Copper ditelluride is a metal, with no energy gap. The conduction band of K2Cu2Sn2Se6 lies 1.04 eV above its valence band.